For RbPbPSe4, the energy gap is about 2.07 eV.

The energy gap of CsCu5Se3 is about 1.4 eV.